Table 7. Energy gap of some solids
Material	E_g (eV)
vanadium arsenide	0
Ca5Mg4(VO4)6	2.59
V11Ge8	0
zinc metavanadate (ZnV2O6)	2.09
Te2V2O9	2.0
iron orthovanadate (FeVO4)	2.1
holmium orthovanadate	3.79
BiMnVO5	1.8
chromium vanadate (CrVO4)	2.6
tetravanadium heptoxide (V4O7)	0.15